{"formula": "YbAl3 (Pm-3m, polycrystal, (210) face, 6.7 K): Position of the surface-related tunnelling resonance on the reconstructed (210) facet, as sample bias relative to the Fermi level (negative means occupied), assigned to near-surface Yb of lowered valence; the bulk-related Kondo peak on this facet is at -28.4 mV. It is a level's position in a metal, not a band gap", "source": "lab-measured", "value [mV]": -102}